| compound | magnetic anisotropy constant [MJ/m³], lab-measured |
|---|---|
| Fe5PB2 (I4/mcm, at room temperature, on a single crystal) | 0.38 |